It takes 3.47 eV to lift an electron across the band gap of B12As2.

The band gap of Pb19As26S58 is 1.59 eV.

BaCo2As2 is metallic, so its band gap is 0 eV.

The accepted value for the band gap of Ba2As1.25Sb0.75S5 is 1.82 eV.

Thallium arsenic selenide (Tl3AsSe3)'s band gap is 1.3 eV.

Take the band gap of In0.99Ga0.01As to be approximately 0.41 eV.